Reported measurements

compound	value (measured) [1e6 erg/cm3]
MnN (I4/mmm, film, 295 K): Magnetic anisotropy constant at room temperature of antiferromagnetic MnN compressed biaxially in the (001) plane to a = 4.09 A, c/a = 1.04 (about 4% compression; bulk c/a is about 0.98). It is the magnitude in the compressed film, the highest among films 15-30 nm thick (thinner ones gave less at the same c/a), not a change from unstrained MnN, which was not measured	6.3